For CsLaGeS4, E_g = 3.6 eV.

CeFeGe3 is a metallic conductor, and has no band gap.

The band gap of Si0.096Ge0.882Sn0.022 (0.74 eV) is narrower than that of RbSmGeSe4 (2.2 eV).